The energy gap of titanium(III) oxychloride (TiOCl) is 1.8 eV. Zr0.8Ti0.2S3 is known to have an energy gap of 1.65 eV.